zinc antimonate
Band gap: 3.38 eV

Bi4Br3IO4
Band gap: 2.02 eV